Sc6FeTe2 is metallic, so its band gap is 0 eV.

Ba2ScTaO6's band gap is about 4.66 eV.

Co4Sc5Si10 has no band gap: it is a metal.

$E_g$(Ba3ScInO5Cu2S2) = 2.41 eV.